HfS0.51Se1.49
Bandgap: 1.35 eV

HfS2
Bandgap: 1.96 eV

HfS1.81Te0.19
Bandgap: 0.88 eV

Hf3Ge
Bandgap: 0 eV

KHfCuSe3
Bandgap: 1.3 eV

SrHfO3
Bandgap: 6.1 eV